Another example is BaTaO2N, with a bandgap of around 1.8 eV.

Sr2PbO4's bandgap is 1.75 eV.

With a bandgap of about 3.82 eV, Ga1.2In0.8O3 is a wide-gap material.

Gd2SiO5 exhibits a bandgap of around 5.95 eV.